Measured properties

| composition | linear thermal expansion coefficient [10⁻⁶/K], measured |
|---|---|
| TcO2 (P21/c, powder, along b, 298 to 873 K) | 5.2 |